Some typical values of the band gap are 0 eV for Tm, 3.6 eV for ZnTm2S4, 3.29 eV for TmCrO3, 5.4 eV for Tm2O3, 2.01 eV for CsCdTmTe3 and 0.3 eV for TmTe.